Measured properties

formula, source, electrode voltage [V]
"LiO7P2V (P21, from LiVP₂O₇ to about Li₀.₅VP₂O₇, by cycling in lithium cells, on a powder, for Li)", measured, 4.1
"LiVPO4F (P-1, from LiVPO₄F to Li₀.₆₇VPO₄F, at room temperature, by galvanostatic cycling, on a carbon-coated powder, for Li)", measured, 4.24
"LiV2O5 (Cmcm, from LiV₂O₅ to about Li₀.₅V₂O₅, by cyclic voltammetry, on a film, for Li)", measured, 3.2
"Li2FeSiO4 (Pmn21, roughly, from Li₂FeSiO₄ to LiFeSiO₄, in the first cycle, by electrochemical cycling, for Li)", measured, 3.1